Table 6. Band-gap energy of some solids
Material	E_g (eV)
GaTaO4	4.61
K2V3O8	0.5
FeCr2O4	2.5
Sr5Ta4O15	4.75
Sr2ZnGe2O7	4.31
PbCO3	4.4